V2GeN is metallic, so its bandgap is 0 eV. The valence and conduction bands of lanthanum vanadate (LaVO4) are separated by 3.5 eV. The bandgap of NaV2O5 is about 0.9 eV. What is the bandgap of Ba3(VO4)2? It is approximately 3.8 eV. Potassium vanadium antimonide (KV3Sb5) has no bandgap: it is a metal. Take the bandgap of Lu0.5Dy0.5VO4 to be around 3.64 eV. Vanadium nitride (VN) is a metallic conductor, and has no bandgap. Lu0.5Tm0.5VO4 (Eg = 3.66 eV) is a wide-gap material. GaV has no bandgap: it is a metal. V5Ge3 has a bandgap of 0 eV. It is a metal.